The band gap is 0 eV for scandium nickel borocarbide (ScNi2B2C), 0 eV for scandium digermanide, 0 eV for scandium monosilicide (ScSi), 0 eV for Sc3Rh, 3.14 eV for Sr3Sc2Cu2S2O5, 4.2 eV for Ba2ScSbO6, 1.86 eV for Cu3ScS3, 0 eV for ScAu, 0 eV for scandium monosulfide (ScS) and 0 eV for scandium diboride (ScB2).